The bandgap is 1.77 eV for Ba₃In₂Cu₂S₂O₅, 2.2 eV for copper divanadate, 3.2 eV for copper(I) chromite (CuCrO₂) and 2.06 eV for La₂CuSbS₅.